Bandgap
- Nb₂InC: 0 eV
- SrNb₂O₆: 4.18 eV
- Ti₂Nb: 0 eV
- IrNb: 0 eV